Experimental results

Q: What unit cell has been measured for GdFe5 (P6/mmm)?
A: a = 4.92 Å, c = 4.11 Å, 14.36 Å³ per atom.

Q: What unit cell has been measured for BiFeO3 (R3c, rhombohedrally distorted perovskite, 300 K)?
A: a = 3.965 Å.

Q: What unit cell has been measured for KSbO3 (R-3)?
A: a = 5.361 Å, c = 18.211 Å, 15.11 Å³ per atom.

Q: What unit cell has been measured for CeMn2Ge2 (I4/mmm, powder, ThCr2Si2-type tetragonal, 4 K)?
A: a = 4.117 Å, c = 10.872 Å.

Q: What unit cell has been measured for Rb2U2WO10 (P21/c)?
A: 17.90 Å³ per atom.

Q: What unit cell has been measured for CrN (Fm-3m, powder, 295 K)?
A: a = 4.151 Å.

Q: What unit cell has been measured for TbMnSi (P4/nmm)?
A: a = 4.007 Å, c = 7.132 Å, 19.09 Å³ per atom.

Task: give the experimental result for AsS (P21/c, 293 K).
Answer: unit cell 25.03 Å³ per atom